Table 5. Band-gap energy of some solids
Material	E_g (eV)
Sn(IO3)4	3.96
LaPO4	8.7
Ti0.875V0.125O2	2.59
Ni2Mo3O8	1.7
CsMg0.25W1.75O6	3.5
BaTaO2N	1.8